Values from experiment

[measured] Ag2H6C4S2O7F6 (P-1, 173 K): unit cell = 11.77 Å³ per atom
[measured] ThB6 (Pm-3m): unit cell = a = 4.093 Å, 9.80 Å³ per atom